TmSbPd is a narrow-gap material whose forbidden gap is 0.09 eV. Pd₅B₂ has a forbidden gap of 0 eV. It is a metal. Pd₂HfAl is a metal, with no forbidden gap. As₃Pd₅ is a metallic conductor, and has no forbidden gap.